Consider Na2In2GeS6, which has a band gap of approximately 3.17 eV.

Na2SrSnS4 has a 3.12 eV band gap.